Some typical values of the band gap are 1.8 eV for Bi₂O₂NCN, 3.03 eV for ZnGeGaN₃, 4.17 eV for CuN₃, 1.55 eV for Ca₃N₂, 1.7 eV for BaNbO₂N and 2.45 eV for CaMgZnN₂.